Band gap
- Al₃Nb: 0 eV
- NbAs₂: 0 eV
- NbCu₃Se₄: 2.14 eV
- Nb₂P₅: 0 eV